Table 8. Band gap of some solids
Material	$E_g$ (eV)
TbO2	2.0
TbTaO4	4.0